Values from experiment

Cs2TeH6SO10 (R3) | measured | unit cell a = 7.48 Å, c = 16.64 Å, 13.4 Å³ per atom
CaTiO3 (Pnma, 295 K) | measured | unit cell c = 5.38 Å
CaHoMn2O6 (Pnma) | measured | unit cell a = 5.46 Å, b = 7.45 Å, c = 5.31 Å
C8H8O2S2 (P-1, 293 K) | measured | unit cell a = 4.03 Å, b = 5.72 Å, c = 9.63 Å
PrRh6Ge4 (P-6m2) | measured | unit cell c = 3.85 Å
Mo5P2H22C4N4O23 (C2/c, 298 K) | measured | unit cell 10.1 Å³ per atom
C11H8N2S (P21, 150 K) | measured | unit cell 10.7 Å³ per atom
TbBi (Fm-3m) | measured | unit cell a = 6.28 Å, 31.0 Å³ per atom